| Material | $E_g$ (eV) |
|---|---|
| lithium zinc phosphide (LiZnP) | 2.04 |
| InAs0.66P0.34 | 0.7 |
| KB₃P₂S₁₀ | 3.49 |
| As0.72P0.28 | 0.17 |